Values from experiment

Experiment gives Yb2Si2O7 (C2/m, polycrystal, 295 to 1523 K) a linear thermal expansion coefficient of 4.9 10⁻⁶/K.
Experiment gives Al1.99Fe0.01SiO5 (P-1, along c, 301 to 1273 K) a linear thermal expansion coefficient of 9.4 10⁻⁶/K.
Experiment gives Mn0.9Zn0.1O (Fm-3m, 298 K) a linear thermal expansion coefficient of 14 10⁻⁶/K.
Experiments find that Hf2SeC (P63/mmc, polycrystal, along c, 295 to 873 K) has a linear thermal expansion coefficient of 10 10⁻⁶/K.
Experiment gives BN (P63/mmc, powder, along c, 273 to 1073 K) a linear thermal expansion coefficient of 40 10⁻⁶/K.
Experiment gives Cu6Sn5 (C2/c, polycrystal, 293 K) a linear thermal expansion coefficient of 16 10⁻⁶/K.
Experiment gives LiGaO2 (Pna21, powder, along c, 293 to 1423 K) a linear thermal expansion coefficient of 14 10⁻⁶/K.
Experiment gives Pb (Fm-3m, 298 K) a linear thermal expansion coefficient of 29 10⁻⁶/K.
Experiments find that ZrB2 (P6/mmm, in the basal plane, 300 to 1073 K) has a linear thermal expansion coefficient of 6.7 10⁻⁶/K.
Experiment gives UNiGe (Pnma, polycrystal, along b, 300 K) a linear thermal expansion coefficient of 2 10⁻⁶/K.
Experiments find that BaCO3 (Pnma, powder, along c, 298 to 1067 K) has a linear thermal expansion coefficient of 4.1 10⁻⁶/K.
Experiments find that ZrH2 (I4/mmm, polycrystal, along c, 297 to 573 K) has a linear thermal expansion coefficient of 31 10⁻⁶/K.